Cu₃AsS₃ is a semiconductor with an energy gap of approximately 1.0 eV.

How wide is the energy gap in Sr₂SiS₄? It's 4.35 eV.

Take the energy gap of SrNdCuS₃ to be 1.94 eV.

For PbS0.5Se0.5, $E_g$ = 0.33 eV.